LaPdBi ($E_g$ = 0.05 eV) is a narrow-gap material.

The valence and conduction bands of AgBiTe2 are separated by approximately 0.3 eV.

HoBi is a metallic conductor, and has no energy gap.

PbBi4Te7 is known to have an energy gap of 0.2 eV.

Another example is Eu(MgBi)2, with an energy gap of approximately 0.3 eV.

Bi2Zr2O7 is a semiconductor whose energy gap is around 2.27 eV.